For Co(SbO3)2, the band gap is approximately 1.82 eV. What is the band gap of CoLa3? It has none, as it is a metal. Going from CoTa2O6 to LiCoPO4, the band gap rises from 3.22 eV to 4.6 eV. The band gap of CoTa3S6 is 0 eV, as it is metallic. CoLu3 is a metallic conductor, and has no band gap. For CeCoIn5, the band gap is zero. CeCoSi has no band gap: it is a metal. LaCo9Si4 is a metal, with no band gap. CoB has a band gap of 0 eV. It is a metal.